Experimental results

formula	value (experimental) [1]
GaSb (F-43m, polycrystal, 423 K): Bridgman parameter g = -(d ln kappa / d ln V) of the lattice thermal conductivity of annealed polycrystalline GaSb at 423 K, under hydrostatic pressure of 0.15-0.35 GPa; positive means the conductivity rises on compression	9
Ge3(BiO3)4 (I-43d): Distribution (segregation) coefficient of Ru in Czochralski growth of Bi4Ge3O12: molar Ru concentration in the crystal divided by that in the melt. A value below 1 means Ru prefers the melt. The crystals held 1.1e18 and 6.1e18 Ru per cm3; the site and valence of Ru were not determined	0.11
ThGeO4 (I41/a, powder, scheelite, 300 K): B0' from third-order Birch-Murnaghan fit	4.7
PbSe (Fm-3m, powder, 298 K): Compression of rock-salt PbSe under hydrostatic pressure: pressure derivative of the bulk modulus K' = dK/dP (positive = stiffens) from a third-order Birch-Murnaghan fit of cell volume over 0-5.2 GPa at 298 K, with K0 = 47.9 GPa	5.4
Zr (P63/mmc, alpha (hcp)): K' from 3rd order Birch-Murnaghan fit	3
NaCl (Fm-3m, polycrystal, 300 K): Cell volume of rock-salt NaCl at 12.04 GPa and 300 K relative to that at ambient pressure, V/V0 (below 1 is contraction); pressure derived from simultaneously measured sound speeds and density	0.7669
Fe3Pt (Pm-3m): Mode Grüneisen parameter (-dln(frequency)/dln(volume)) of the TA1[110] transverse acoustic phonons of ordered Fe3Pt, approximate, at pressures from about 3 GPa (high-spin to low-spin transition) up to 7 GPa; positive means the phonons stiffen under compression	8
LiIO3 (P63, 295 K): Pressure derivative of the bulk modulus, B0' = dB/dP, of α-LiIO3, from its cell volume against pressure up to 23.0 GPa at room temperature (fitted together with B0 = 39.2 GPa); positive means it stiffens under compression	3.787
Ru (P63/mmc, powder): Axial ratio c/a (the ratio itself, not a change) of hcp Ru with 7.04 at.% of the Ru replaced by Pd (by chemical analysis), Pd-saturated at 1000 °C and quenched	1.5837
LaCo5 (P6/mmm, powder, 295 K): Pressure derivative of the bulk modulus, B' = dB/dP (positive means stiffening), from a Birch-Murnaghan fit (B0 = 104 GPa) to the cell volume up to about 40 GPa at room temperature	4.3
Cu (Fm-3m, 300 K): Fractional change of resistivity per unit elastic strain, (dρ/ρ)/dε, of a copper wire 0.09 mm in diameter under uniaxial (not biaxial) tension, with the current along the pull and the change of shape taken off; positive means that stretching raises the resistivity	1.24
Cr3C2 (Pnma, powder, 295 K): Pressure derivative of the bulk modulus K0' = dK/dP at zero pressure (positive: stiffens on compression), from a third-order Birch-Murnaghan fit (K0 = 292 GPa) to cell volume up to 44.5 GPa at room temperature; uncertainty 0.85	3.25
CaS (Fm-3m): Volume of rock-salt CaS at 40 GPa, the B1-B2 transition pressure, as a fraction of its zero-pressure volume (V/V0)	0.73
CaCl2 (Pnnm): Spontaneous strain along c, e3, of Pnnm CaCl2 relative to the tetragonal rutile structure (P42/mnm), from measurements extrapolated to 0 K (negative: Pnnm is shorter)	-0.001
Nb3Sn (Pm-3n, polycrystal): Fraction of Ti dopant atoms that sit on the Sn site rather than the Nb site, in Nb3Sn with 1.3 to 1.7 at.% Ti (0 means all Ti is on the Nb site)	0
Mn5Si3 (P63/mcm, powder, 300 K): Fraction of the 6g metal sites occupied by Fe in MnFe4Si3 (80% of Mn replaced by Fe), with the 4d sites wholly Fe	0.682
BaClF (P4/nmm, powder, 295 K): Pressure derivative of the bulk modulus, dB/dP at zero pressure (positive: stiffens under compression), from a Murnaghan fit of cell volume against pressure up to about 21 GPa at room temperature; uncertainty 0.5	5.2
Si (Fd-3m, 295 K): elastoresistivity coefficient m44 (off-diagonal resistivity, as a fraction of the unstressed resistivity, per unit of engineering shear strain in the cube axes) of p-type silicon, at room temperature	109.9
GaAs (P63mc, nanostructure): Mode Grüneisen parameter (B0/ω)(dω/dP) of the TO phonon (near 270 cm-1) of wurtzite GaAs at ambient pressure and room temperature, with 532 nm excitation and the zinc-blende B0 = 74.66 GPa; positive means the mode stiffens under hydrostatic pressure; +/-0.05	1.15
BeS (F-43m, powder, 295 K): Pressure derivative of the bulk modulus, dB/dP at zero pressure, of zinc-blende BeS from a Birch fit to volume against pressure at room temperature (positive means stiffening; B0 = 105 GPa; no pressure medium, so not strictly hydrostatic)	3.5
FeAs (Pnma, powder, orthorhombic MnP-type, 300 K): B0' from third-order Birch-Murnaghan fit to 25 GPa	5.7
Ag (Fm-3m): Electrical resistance of silver compressed by a pressure of 0.98 GPa (volume ratio V/V0 = 0.99062; not biaxial strain), relative to that at zero pressure, R(P)/R(0); below 1 means compression lowers the resistance	0.966
AlF3 (R-3c, powder, 295 K): Fluorine fractional coordinate x, site 18e (x, 0, 1/4), when compressed to 18.3 GPa (0.4275 at zero pressure; a smaller x means more rotation of the AlF6 octahedra)	0.364
ReB2 (P63/mmc, 295 K): Poisson's ratio nu31 = -S13/S33 for uniaxial stress along [0001], in the small-strain limit: the fractional contraction of the basal lattice constant a per unit tensile strain along c (positive means that a shrinks as c is stretched)	0.2137